Going from La2PbSe4 to MnGa2Se4, the band gap rises from 1.26 eV to 2.5 eV. K4Hf3Se14 is a semiconductor with a band gap of 2.02 eV. PbSe0.5Te0.5 (E_g = 0.3 eV) is a narrow-gap material. PdSbSe is metallic, so its band gap is 0 eV. Take the band gap of CuInSnSe4 to be 0.71 eV.